Laboratory data

Cs3Bi2Br4.48Cl4.52 (P-3m1, diffuse reflectance) | experimental | optical gap 2.8 eV
Sn0.97Co0.03O2 (P42/mnm, nanostructure, diffuse reflectance, 295 K) | experimental | optical gap 3.2 eV
In1.99Hf0.01O3 (Ia-3, film, optical transmission) | experimental | optical gap 3.8 eV
Sr2Cu(ClO)2 (I4/mmm, roughly, at the peak of the charge-transfer exciton, at an unstated temperature, from the optical absorption spectrum) | experimental | optical gap 2.0 eV
Mo0.957Nb0.043S2 (P63/mmc, film, 3 layers, spectroscopic ellipsometry) | experimental | optical gap 1.9 eV
C16H10N2O2 (P21/c, film, UV-vis absorption edge) | experimental | optical gap 1.7 eV
Cd3As2 (I41/acd, infrared reflectivity, 5 K) | experimental | optical gap 0.2 eV
KSnSb (P63mc, from a Tauc plot for an indirect gap, at an unstated temperature, by diffuse reflectance) | experimental | optical gap 0.5 eV
CrSBr (Pmmn, exciton resonance from polarised reflectance, 20 K) | experimental | optical gap 1.4 eV
CuCl (F-43m, Z3 exciton absorption (Goto et al. 1968)) | experimental | optical gap 3.2 eV
Bi2Se3 (R-3m, few layer, 3 layers, tetradymite-type layered, optical absorption) | experimental | optical gap 0.6 eV
BN (P-6m2, deep-UV photoluminescence, 6 K) | experimental | optical gap 6.0 eV
La0.7Y0.3H3 (Fm-3m, fit of optical transmission edge) | experimental | optical gap 2.1 eV
WO2.40F0.60 (Pm-3m, diffuse reflectance) | experimental | optical gap 3.5 eV
In1.84W0.16O3 (Ia-3, film, UV-visible transmission) | experimental | optical gap 3.7 eV
NiI2 (R-3m, assuming an indirect gap, at 7 K, from a Tauc plot of photocurrent, on a thick exfoliated flake) | experimental | optical gap 1.6 eV
ZnCd5O6 (Fm-3m, optical absorption) | experimental | optical gap 2.9 eV
Mo0.36W0.64S2 (P63/mmc, 1 layer, A exciton in transmission, 0 K) | experimental | optical gap 2.0 eV
MnGa2Se4 (I-4, at 298 K, from a Tauc plot of absorption, on a single crystal) | experimental | optical gap 2.5 eV
Ca2Sb2O7 (Imma, from a Tauc plot, at an unstated temperature, by diffuse reflectance, on a powder) | experimental | optical gap 4.5 eV
KPb2Br5 (P21/c, monoclinic, optical absorption edge) | experimental | optical gap 3.5 eV
ScCuCa0.05O2 (R-3m, UV-vis absorption spectra) | experimental | optical gap 3.9 eV
SnO2 (P42/mnm, film, rutile, UV-vis absorption, 300 K) | experimental | optical gap 3.8 eV
PbWO4 (I41/a, Urbach fit of room-temperature absorption edge) | experimental | optical gap 3.8 eV
C7H8N2O2 (Cc, powder, diffuse reflectance) | experimental | optical gap 2.5 eV
Ag5P(S2Cl)2 (Amm2, at room temperature, by diffuse reflectance) | experimental | optical gap 2.7 eV
Sn0.9V0.1O2 (P42/mnm, nanostructure, diffuse reflectance) | experimental | optical gap 2.4 eV
Cs4PbBr6 (R-3c, Pb2+ A-band transition energy) | experimental | optical gap 3.9 eV
Cs5Cu3Cl6I2 (Cmcm, orthorhombic, 1D chain structure, optical measurement) | experimental | optical gap 3.7 eV
Sr2MgMoO6 (P-1, at room temperature, from the onset of optical absorption) | experimental | optical gap 2.7 eV
HgBr2 (Cmc21, from a Tauc plot, at an unstated temperature, by diffuse reflectance) | experimental | optical gap 3.6 eV
La0.95Ce0.05P3O9 (C2221, VUV synchrotron luminescence excitation, 10 K) | experimental | optical gap 8.4 eV